Experiment gives Mn2SiO4 (Pnma) an elastic constant C12 of 92 GPa. Experiments find that BaF2 (Fm-3m, 300 K) has an elastic constant C12 of 40 GPa.